| Crystal | $E_g$ (eV) |
|---|---|
| Na2La2Ti3O10 | 3.5 |
| Ti0.99Cu0.01O2 | 3.08 |
| Mo2Ti2AlC3 | 0 |
| titanium trialuminide | 0 |
| Gd2TiZnO6 | 3.8 |
| CaLa2Ti3O10 | 3.4 |
| Rb1.56Ni0.78Ti7.22O16 | 2.45 |
| Ti(SnO2)2 | 1.5 |
| zinc metatitanate | 3.1 |
| Ti0.997V0.003O2 | 3.16 |